U3Sb4Rh3 is metallic, so its band gap is 0 eV.

Bi4Rh is metallic, so its band gap is 0 eV.